Experimental results

formula, source, heat capacity [J/(mol K)]
"InI (Cmcm, 300 K)", measured, 52.7
"Na2C2O4 (P21/c, 281 K)", measured, 130
"Sr (Fm-3m, 298.15 K)", measured, 26.8
"MnSiO3 (P-1, rhodonite (triclinic pyroxenoid), 298 K)", measured, 86.95